Energy gap
- RbPb₂Br₅: 3.51 eV
- PbTb₂Te₄: 0.49 eV
- strontium metaplumbate (SrPbO₃): 1.76 eV
- lead (Pb): 0 eV
- LaPb₃: 0 eV
- Pb0.6Ge0.4Se: 0.4 eV